CeCoGe2 is a metallic conductor, and has no band gap. Ce4Sb3 is a metal, with no band gap.